Table 4. Energy gap of some solids
Material	E_g (eV)
PbBi4Te7	0.2
Bi12SnO20	2.86
BiSeBr	1.5
BaZr0.9999Bi0.0001O3	4.9